Yttrium(III) nitride (YN) possesses a band gap of 1.5 eV. Y2PdGe3 is a metal (E_g = 0 eV). What is the band gap of yttrium monobismuthide (YBi)? It has none, as it is a metal. For barium yttrium tantalate, E_g = 4.6 eV. Pt3Y7 is a metal, with no band gap. Yttrium hypocarbide is a metal, with no band gap.